The band gap is 2.5 eV in AgLa3GeS7, against 2.0 eV in LaS3Y.

How wide is the band gap in LaSeF (P4/nmm)? It's 2.2 eV.

The band gap of La2Te3 (1.4 eV) is narrower than that of LaS0.108Se0.892F (2.23 eV).

How wide is the band gap in RbLaTa2O7? It's approximately 3.88 eV.